The valence and conduction bands of yttrium monosilicate are separated by around 6.69 eV.

For yttrium platinum antimonide, the band gap is 0.16 eV.

Yttrium nickel manganite (Y2NiMnO6) is a semiconductor whose band gap is 1.68 eV.

Rh3Y is a metal (E_g = 0 eV).